Cadmium thioindate exhibits a band gap of 2.28 eV.

Cd2GaAgS4 is a semiconductor. Its band gap is 2.28 eV.

CdDy2S4 is known to have a band gap of 2.5 eV.

The band gap in cadmium osmate (Cd2Os2O7) amounts to 0.08 eV.

For CsCdAuS2, $E_g$ = 3.06 eV.

$E_g$(SrCd2P2) = 1.29 eV.

Cd3Se3O10 has a band gap of 4.39 eV.

CaCd2P2 exhibits a band gap of approximately 1.58 eV.

Another example is Zn0.33Cd0.67Se, with a band gap of around 1.99 eV.

Cd0.908Zn0.092Te ($E_g$ = 1.56 eV) is a semiconductor.